| Material | Gap (eV) |
|---|---|
| EuV₂BiO₈ | 2.64 |
| Sr₄V₂(Se₂O₇)₃ | 2.66 |
| V₂GeN | 0 |
| V₃Sn | 0 |